Niobium-tin is metallic, so its band gap is 0 eV. CsNbWO₆ has a 3.5 eV band gap. Iron(II) niobate (FeNb₂O₆) is a semiconductor. Its band gap is 2.08 eV. SbNbO₄ has a 3.1 eV band gap. Columbium (Nb) is metallic, so its band gap is 0 eV. CsBa₂Nb₃O₁₀ exhibits a band gap of approximately 3.25 eV. Another example is Nb0.78Ta0.22CuO3, with a band gap of 1.97 eV. The valence and conduction bands of Nb₂SnO₆ are separated by 2.3 eV. The band gap of Nb₃Pb is 0 eV, as it is metallic. The band gap of Nb0.875Ti0.125 is 0 eV, as it is metallic.